Band gap
- BiRh: 0 eV
- Zr4Rh2O: 0 eV
- RhSe3: 0.7 eV
- CeRh2Si2: 0 eV